As measured, MnTl2SnTe4 (I-42m, 175 K) is found to have a unit cell of a = 8.45 Å, c = 7.11 Å, 31.7 Å³ per atom.
H6C3O (P-1, 150 K) was studied experimentally, and its unit cell equals 8.9 Å³ per atom.
As measured, ThC (Fm-3m) is found to have a unit cell of a = 5.34 Å.
TiSe (P63/mmc) was studied experimentally, and its unit cell equals a = 3.57 Å, c = 6.23 Å, 17.2 Å³ per atom.
As measured, C6H9O4N (Pna21, 291 K) is found to have a unit cell of a = 8.34 Å, b = 13.41 Å, c = 7.29 Å, 10.2 Å³ per atom.
As measured, ZrTl2PbS4 (C2/c) is found to have a unit cell of a = 15.46 Å, b = 8.21 Å, c = 6.75 Å.
As measured, La2Pd2Pb (P4/mbm) is found to have a unit cell of a = 7.95 Å, c = 3.93 Å, 24.9 Å³ per atom.
As measured, Eu(SnPd)2 (P4/nmm) is found to have a unit cell of a = 4.62 Å, c = 10.46 Å.
C32H40N2S2 (P-1, 100 K) was studied experimentally, and its unit cell equals c = 11.98 Å.
As measured, Tl2O3 (Ia-3) is found to have a unit cell of a = 10.53 Å, 14.6 Å³ per atom.
BaHoFe2O5 (Pmmm) was studied experimentally, and its unit cell equals a = 3.93 Å, b = 3.93 Å, c = 7.58 Å, 13.0 Å³ per atom.
PtBi2 (P31m, trigonal layered) was studied experimentally, and its unit cell equals a = 6.57 Å, c = 6.16 Å.